By experiment, one obtains for Ba0.48Sr0.52Si2 (Pnma, orthorhombic BaSi2-type, optical transmission, 300 K) a band gap of 1.4 eV.
By experiment, one obtains for ZnS (P63mc, nanostructure, UV-Vis) a band gap of 3.57 eV.
By experiment, one obtains for BaCu2SnS4 (P3221, powder) a band gap of 1.96 eV.
By experiment, one obtains for Pb0.86Sr0.14Se (Fm-3m, FTIR transmission, 77 K) a band gap of 0.6 eV.
Measurements on AlAgO2 (Pna21) yield a band gap of 2.83 eV.
By experiment, one obtains for Bi2IBrO2 (P4/nmm, diffuse-reflectance absorption edge) a band gap of 1.81 eV.
By experiment, one obtains for SbSI (Pnma, paraelectric orthorhombic Pnma, optical absorption spectroscopy, 300 K) a band gap of 1.89 eV.
By experiment, one obtains for ZrNiSn (F-43m, half-Heusler, angle-resolved photoemission spectroscopy) a band gap of 0.5 eV.
By experiment, one obtains for SiC (F-43m) a band gap of 2.3 eV.
Measurements on Ba2As2S5 (Pca21, powder, diffuse reflectance) yield a band gap of 2.02 eV.
By experiment, one obtains for TlInS2 (C2/c, monoclinic layered, optical measurements, 300 K) a band gap of 2.23 eV.
Measurements on Y0.90Dy0.05K0.05VO4 (I41/amd, optical absorption / diffuse reflectance) yield a band gap of 3.62 eV.
By experiment, one obtains for CuIn0.78Ga0.22Se2 (I-42d, chalcopyrite, optical transmission and reflectance) a band gap of 1.08 eV.
Measurements on Sr2V2Se3O13 (P21/c, powder, UV-vis diffuse reflectance) yield a band gap of 2.96 eV.
Measurements on Sr3.00N0.97O0.050Bi1.060 (Pm-3m, diffuse reflectance) yield a band gap of 0.89 eV.
By experiment, one obtains for InSe (R3m, layered bulk crystal, polytype not specified, optical transmission) a band gap of 1.35 eV.